CaRh2 is a metal (Eg = 0 eV). For Ge10Rh4Y5, the band gap is zero. What is the band gap of Sc3Rh? It has none, as it is a metal. CeRh has a band gap of 0 eV. It is a metal. The band gap of AsRh is 0 eV, as it is metallic. Rh17S15 is a metal, with no band gap.